What is the band gap of Ce₂Rh₃Si₅? It has none, as it is a metal. Ba₃Zn₆(TeO₆)(Si₂O₇)₂ is a wide-gap material whose band gap is approximately 4.4 eV. What is the band gap of CeFe₉Si₄? It has none, as it is a metal. Thorium disilicide (ThSi₂) has a band gap of 0 eV. It is a metal.